Forbidden gap
- HfNCl: 3.5 eV
- UN: 0 eV
- NbN0.8: 0 eV
- Zn2NBr: 3.28 eV